compound, source, unit cell
K2FeCoC6N6 (Fm-3m), experimental, "a = 10.08 Å, 16.00 Å³ per atom"
"NaAsSe2 (Pc, gamma, monoclinic Pc, 293 K)", experimental, "a = 11.726 Å, b = 5.933 Å, c = 11.866 Å"
"KCaAl2F9 (C2221, powder, orthorhombic tungsten bronze-type, 298 K)", experimental, "a = 12.329 Å, b = 7.152 Å, c = 22.618 Å"
"C3H5O4N4Cl (P21/c, 150 K)", experimental, 10.99 Å³ per atom
"Hf3Ni3Sb4 (I-43d, powder)", experimental, a = 9.016 Å
Th3P4 (I-43d), experimental, "a = 8.6 Å, 22.72 Å³ per atom"
"DyI3 (R-3, powder)", experimental, a = 7.488 Å
LaGaO3 (R-3c), experimental, "a = 5.543 Å, c = 13.433 Å, 11.91 Å³ per atom"
"GdNiAl4Ge2 (R-3m, polycrystal)", experimental, "a = 4.095 Å, c = 30.973 Å"
"C10H4Cl5NO2S (P-1, 294 K)", experimental, 15.86 Å³ per atom
"C16H16CdN6O8 (P-1, 173 K)", experimental, 9.49 Å³ per atom
"Na2Mg5P4O16 (P-1, 297 K)", experimental, 11.21 Å³ per atom